Laboratory data

[measured] C6H4Br2S (P21/c, 173 K): unit cell = a = 9.684 Å, b = 7.238 Å, c = 11.484 Å
[measured] C5H7ON3S2 (P-1, 293 K): unit cell = 10.95 Å³ per atom
[measured] Ti4SiC3 (P63/mmc, film): unit cell = c = 22.8 Å
[measured] SrAlGeH (P3m1, powder, 295 K): unit cell = c = 4.969 Å
[measured] Sr2YbTaO6 (P21/c, powder, 295 K): unit cell = a = 5.791 Å, b = 5.821 Å
[measured] Tl2Mn2O7 (Fd-3m): unit cell = a = 9.89 Å
[measured] Ni0.5Zn0.5Al2O4 (Fd-3m): unit cell = a = 8.034 Å
[measured] Sr(NO3)2 (Pa-3, 293 K): unit cell = a = 7.781 Å
[measured] AlH14C4N2OF5 (P21/c, 293 K): unit cell = 8.00 Å³ per atom
[measured] KGeAuS3 (P21/c): unit cell = 25.17 Å³ per atom
[measured] La0.91Y0.09TaO4 (P21/c): unit cell = a = 7.633 Å, b = 5.556 Å, c = 7.795 Å
[measured] Eu0.9Ba0.1Cd2As2 (P-3m1, trigonal, CaAl2Si2-type, 300 K): unit cell = a = 4.45 Å, c = 7.37 Å
[measured] FeTiO3 (R3c, powder): unit cell = a = 5.123 Å, c = 13.76 Å
[measured] Ba8Cu14Ge6P26 (Pm-3n, powder, type-I clathrate, disordered Cu/Ge/P framework, 300 K): unit cell = a = 10.095 Å
[measured] FeH11C6N2Cl4 (P21, 293 K): unit cell = 13.05 Å³ per atom
[measured] Bi8Te9 (R-3m): unit cell = a = 4.41 Å, c = 103 Å, 34.02 Å³ per atom
[measured] KAgO (I-4): unit cell = a = 9.91 Å, c = 5.46 Å, 22.34 Å³ per atom
[measured] Mn2B2C10Br2O11 (C2/c, 173 K): unit cell = 16.70 Å³ per atom
[measured] Tl2Hg2PdCl8 (C2/m): unit cell = 27.05 Å³ per atom
[measured] Mg2Ni0.9Co0.1 (P6222): unit cell = a = 5.211 Å, c = 13.287 Å
[measured] Fe1.9656Al0.0344O3 (R-3c): unit cell = a = 5.036 Å, c = 13.761 Å
[measured] Co5H22C12O14 (P-1, 293 K): unit cell = 9.26 Å³ per atom
[measured] Li4.3AlS3.3Cl0.7 (P-3m1, powder, disordered hcp-anion structure, Li2FeS2 type): unit cell = a = 3.932 Å, c = 6.24 Å
[measured] Ba3CaIr2O9 (P-3m1, polycrystal): unit cell = a = 5.83 Å, c = 7.166 Å